How wide is the gap in SiSbTe₃? It's around 0.6 eV.

The gap of LaSi is 0 eV, as it is metallic.

E_g(Ag₂SrSiS₄) = 2.08 eV.

With a gap of 2.58 eV, Ba₃SiSe₅ is a semiconductor.

OsSi₂ is characterized by a gap of approximately 1.4 eV.

UIrSi₃ has no gap: it is a metal.

U₃Si₂ is a metal (E_g = 0 eV).

LaRhSi is a metal (E_g = 0 eV).

Si₄Al₂O₂N₆ and Ca₂MgSi₂O₇ have gaps of 6.2 and 7.0 eV, respectively.